Laboratory data

Experiments find that C6H6 (Pbca, 250 K) has an elastic constant C11 of 5.8 GPa.
Experiment gives LiNiPO4 (Pnma, 295 K) an elastic constant C11 of 190 GPa.
Experiments find that Li (Im-3m) has an elastic constant C11 of 14 GPa.
Experiment gives GeO2 (P42/mnm) an elastic constant C11 of 337 GPa.
Experiments find that Fe4.95Ga1.05 (Im-3m) has an elastic constant C11 of 192 GPa.
Experiments find that NaClO3 (P213, 298 K) has an elastic constant C11 of 49 GPa.
Experiments find that MgO (Fm-3m, rocksalt (cubic periclase), 300 K) has an elastic constant C11 of 297 GPa.
Experiments find that K2ClBr (Fm-3m, 300 K) has an elastic constant C11 of 40 GPa.